The band gap in HfS1.66Se0.34 amounts to approximately 1.73 eV. Zirconium diselenide (ZrSe2)'s band gap is 1.2 eV. Neodymium(III) selenide (Nd2Se3) possesses a band gap of about 1.6 eV. Cs2SnP2Se6 has a band gap of 2.06 eV. How wide is the band gap in PbVO2(SeO3)F? It's approximately 2.69 eV. What is the band gap of CsAgPSe3? It is around 2.55 eV.